The bandgap of Cs2SnI5.28Cl0.72 is around 1.38 eV.

The bandgap in Cs2SnCl5.6Br0.4 amounts to approximately 3.87 eV.

Rubidium chloride is known to have a bandgap of approximately 8.29 eV.

Pr3WO6Cl3 and Cs2SnCl2.68Br3.32 have bandgaps of 3.34 and 3.55 eV, respectively.

Bi4ClI3O4's bandgap is 1.81 eV.

Triniobium octachloride has a 1.12 eV bandgap.

Potassium chloride ($E_g$ = 8.5 eV) is an insulator.

Ce2PdIn8 has a bandgap of 0 eV. It is a metal.

For CeFe2Al10, the bandgap is 0.06 eV.